Caesium lithium yttrium chloride has a 7.5 eV band gap. CsInSnS4 is known to have a band gap of about 2.92 eV. The band gap in Cs2NaScI6 amounts to around 3.1 eV. CsSn0.66Ge0.34Br3's band gap is about 1.9 eV.